Some typical values of the forbidden gap are 0.57 eV for In3GaAs4, 2.2 eV for K3Sm(AsS4)2, 1.06 eV for LiAsSe2 and 0.58 eV for RbZn4As3.